formula & method & unit cell \\
\hline
SrPtIn2 (Cmcm, powder) & experiment & a = 4.475 Å, b = 10.91 Å, c = 7.876 Å \\
VZn2P2O9 (I4cm, 293 K) & experiment & a = 8.923 Å, c = 9.039 Å, 12.85 Å³ per atom \\
TmRh4Ge2 (Pnma) & experiment & a = 11.315 Å, b = 4.165 Å, c = 9.081 Å \\
FeTiO3 (R-3, powder, ilmenite, hexagonal setting) & experiment & a = 5.087 Å, c = 14.092 Å \\
In1.828Sn0.172O3.104 (Ia-3, nanostructure) & experiment & a = 10.129 Å \\
C9H11N2O2 (P-1, 120 K) & experiment & 9.08 Å³ per atom \\
Ba2H20Ru2Cl10O11 (C2/c, 293 K) & experiment & 13.64 Å³ per atom \\
SrMg1.53In2.47 (I4/mmm, 293 K) & experiment & a = 4.681 Å, c = 12.711 Å \\
Ba2YGaTe5 (Cmc21, 153 K) & experiment & a = 4.441 Å, b = 20.035 Å, c = 14.053 Å, 34.73 Å³ per atom \\
Li2CoPO4F (Pnma, 293 K) & experiment & a = 10.453 Å, b = 6.387 Å, c = 10.876 Å, 10.08 Å³ per atom \\
NdMg (Pm-3m) & experiment & a = 3.881 Å, 29.23 Å³ per atom \\
H12PbC4Br4N2 (P21/c, 298 K) & experiment & 14.08 Å³ per atom \\